Tl2SiSe3 is a semiconductor. Its gap is 2.1 eV. In2FeS3.6Se0.4 is a semiconductor. Its gap is 1.33 eV. BaFe2Se3 is a narrow-gap material with a gap of around 0.25 eV. CuAlGeSe4 has a 2.25 eV gap. LiGaSe2 (Eg = 3.57 eV) is a wide-gap material. CuGa3Se5 exhibits a gap of 1.82 eV. ZrSe3 is a semiconductor with a gap of 1.1 eV. BaZnSnSe4 (Eg = 1.88 eV) is a semiconductor. CuGaSe2 is a semiconductor whose gap is 1.68 eV. It takes 2.27 eV to lift an electron across the gap of MnPSe3.